Laboratory data

When InAs (F-43m) is measured, the positron lifetime is 247 ps.
When GaN (P63mc, at 10 K, on a single crystal) is measured, the positron lifetime is 166 ps.